Experimental results

- NbS3 (P-1): Slope of the interlayer spacing d(001) with Ti fraction x in Nb(1-x)TixS3, from 9.07 A in NbS3 (negative: Ti draws the layers closer); one nearly linear fit over 0 <= x <= 1, spanning both the triclinic (x <= 0.05) and the unpaired monoclinic (x >= 0.18) alloys: value (experimental) -0.36 A per unit Ti fraction x